## SiO2 (P3121): Photoelastic coefficient p31 of alpha-quartz: change of the inverse optical (electronic) permittivity along c per unit tensile strain along one basal-plane axis, other strains zero. Positive means tension lowers the permittivity. Biaxial (0001) strain acts on the c component through 2 p31
Lab-measured results
value: 0.29 dimensionless (per unit strain)